Some typical values of the band gap are 6.2 eV for KNiF3, 6.36 eV for KSrCO3F, 4.0 eV for K3Ta3B2O12 and 0.84 eV for KBiSe2 (alloy).